CuGa₃S₅ is characterized by a bandgap of approximately 2.4 eV. The bandgap of Cu1.10Ga1.09Ge0.91S4 is 2.49 eV. E_g(CuGaSnSe₄) = 1.42 eV. CuAlGaO₄ has a 1.87 eV bandgap. It takes 1.8 eV to lift an electron across the bandgap of AgGaSe₂. Li₅GaSe₄ is known to have a bandgap of about 3.2 eV.